| Compound | Band gap (eV) |
|---|---|
| Hf3SeS5 | 1.73 |
| CsGaSe3 | 2.17 |
| Zn5CdSe6 | 2.43 |
| Ag8SiSe6 | 0.97 |
| cadmium(II) selenide | 1.74 |
| Dy4Ti(SeO)4 | 0.31 |
| Tl4SiSe4 | 1.7 |
| magnesium selenide | 4.05 |
| NaZrCuSe3 | 1.0 |
| Ag8SnSe6 | 0.82 |